For BiCuSeO, Eg = 0.8 eV.

For Pb₂TiOF(SeO₃)₂Cl, the band gap is 3.34 eV.

CuGa0.25In0.75Se2's band gap is about 1.13 eV.

The conduction band of Sr₃GeOSe₄ lies approximately 3.52 eV above its valence band.

It takes approximately 1.95 eV to lift an electron across the band gap of HgGa₂Se₄.

The band gap of Na₄SnSe₄ is 2.17 eV.

How wide is the band gap in In2FeS3.6Se0.4? It's approximately 1.33 eV.

The valence and conduction bands of CsPbPSe₄ are separated by around 2.08 eV.

Take the band gap of NaHfCuSe₃ to be 1.3 eV.

Eg(YbSe) = 1.35 eV.